Values from experiment

Experiments find that RbNbS2O9 (Pnma) has a unit cell of a = 16.96 Å, b = 5.16 Å, c = 8.76 Å, 14.74 Å³ per atom.
Experiment gives H8CN6 (P21/c) a unit cell of 7.57 Å³ per atom.
Experiments find that ThPd2Pb (Fm-3m) has a unit cell of a = 6.88 Å.
Experiment gives MoOPO4 (P4/n, tetragonal) a unit cell of a = 6.204 Å, c = 4.3 Å.
Experiment gives CaHI (P4/nmm) a unit cell of a = 4.071 Å, c = 8.941 Å, 24.70 Å³ per atom.
Experiment gives C4H9O2NS (P-1, 195 K) a unit cell of 8.82 Å³ per atom.
Experiment gives SmFe11V (I4/mmm) a unit cell of a = 8.521 Å, c = 4.769 Å.
Experiments find that BeCl2 (P3221) has a unit cell of a = 11.516 Å, c = 8.401 Å, 35.73 Å³ per atom.
Experiment gives Ca3SbFe3Si2O14 (P321, powder, langasite, 300 K) a unit cell of a = 8.112 Å, c = 5.057 Å.
Experiment gives C3H7O2N (P212121, 100 K) a unit cell of a = 6.656 Å, b = 7.89 Å, c = 8.607 Å, 8.69 Å³ per atom.
Experiments find that CuFe2O4 (Fd-3m) has a unit cell of a = 8.37 Å.
Experiments find that Ca3Co2O6 (R-3c) has a unit cell of a = 9.079 Å, c = 10.381 Å.